Table 5. Bandgap of some solids
Material	E_g (eV)
CuLaPbS3	1.5
LaCuGa3	0